Experimental results

In the laboratory, YB2 (P6/mmm, in the basal plane, 300 to 900 K) shows a linear thermal expansion coefficient of 9.4 10⁻⁶/K.
In the laboratory, ZrO2 (P21/c, 295 K) shows a linear thermal expansion coefficient of 7.07 10⁻⁶/K.
In the laboratory, Ca (Fm-3m, 298 K) shows a linear thermal expansion coefficient of 22.3 10⁻⁶/K.
In the laboratory, MgB2 (P6/mmm, powder, along c, 250 K) shows a linear thermal expansion coefficient of 11.4 10⁻⁶/K.
In the laboratory, Ho (P63/mmc, polycrystal, 295 K) shows a linear thermal expansion coefficient of 11.2 10⁻⁶/K.
According to lab measurements, EuZn2P2 (P-3m1, powder, along c, 300 K) has a linear thermal expansion coefficient of 14.8 10⁻⁶/K.
According to lab measurements, CaSiO3 (P-1, 295 to 1273 K) has a linear thermal expansion coefficient of 10.4 10⁻⁶/K.
According to lab measurements, Zr2Co0.456Ni0.544 (I4/mcm, in the basal plane, 303 to 573 K) has a linear thermal expansion coefficient of 15.1 10⁻⁶/K.
According to lab measurements, Co0.4Zn0.6O (Fm-3m, 298 K) has a linear thermal expansion coefficient of 11.7 10⁻⁶/K.
According to lab measurements, PbMoO4 (I41/a, powder, 298 to 1173 K) has a linear thermal expansion coefficient of 18.7 10⁻⁶/K.
According to lab measurements, KGd0.942Pr0.058P4O12 (P21, doped, type III monoclinic, along a, 303 to 773 K) has a linear thermal expansion coefficient of 12 10⁻⁶/K.
In the laboratory, ThO2 (Fm-3m, powder, 293 to 793 K) shows a linear thermal expansion coefficient of 9.2 10⁻⁶/K.
According to lab measurements, MgGeO3 (R-3, powder, 333 K) has a linear thermal expansion coefficient of 7.77 10⁻⁶/K.
In the laboratory, Ca2Sb2O7 (Imma, powder, along b, 298 to 1273 K) shows a linear thermal expansion coefficient of 10.11 10⁻⁶/K.
According to lab measurements, ZrTiO4 (Pbcn, along c, 298 to 873 K) has a linear thermal expansion coefficient of 6.9 10⁻⁶/K.
In the laboratory, C (P63/mmc, monolayer, graphene, in the basal plane, 297 to 320 K) shows a linear thermal expansion coefficient of -5.8 10⁻⁶/K.
According to lab measurements, Ni2Si (Pnma, powder, along b, 295 to 1173 K) has a linear thermal expansion coefficient of 19.4 10⁻⁶/K.
According to lab measurements, LaCr0.85Mg0.15O3 (Pnma, 298 to 559 K) has a linear thermal expansion coefficient of 8.8 10⁻⁶/K.
According to lab measurements, MoB2 (R-3m, powder, in the basal plane, 300 K) has a linear thermal expansion coefficient of 5.8 10⁻⁶/K.
In the laboratory, Lu (P63/mmc, polycrystal, 295 K) shows a linear thermal expansion coefficient of 9.9 10⁻⁶/K.
According to lab measurements, Fe2N0.721C0.159 (P-31m, 295 to 573 K) has a linear thermal expansion coefficient of 16.7 10⁻⁶/K.
According to lab measurements, I (Cmce, along c, 293 K) has a linear thermal expansion coefficient of 12.3 10⁻⁶/K.
According to lab measurements, TaB1.92 (P6/mmm, in the basal plane, 300 K) has a linear thermal expansion coefficient of 5.5 10⁻⁶/K.
In the laboratory, Cd (P63/mmc, along c, 253 to 293 K) shows a linear thermal expansion coefficient of 54.3 10⁻⁶/K.